Forbidden gap
- Sr2GaO3CuS: 2.43 eV
- Ba0.5Sr0.5Nb2O6: 3.4 eV
- Sr2Ta2O7: 4.6 eV
- SrB6: 1.0 eV
- Sr2CaTeO6: 3.75 eV
- Li2SrSiS4: 3.94 eV
- Sr2PbO4: 1.75 eV
- Sr2SnS5: 2.38 eV
- SrPt4Ge12: 0 eV
- SrSiN2: 4.2 eV